Take the band gap of NdGaO3 to be 3.8 eV.

CsGaSe3 has a 2.17 eV band gap.

In1.6Ga0.4HgSe4 is a semiconductor whose band gap is around 1.69 eV.

MnGa2S4's band gap is 3.47 eV.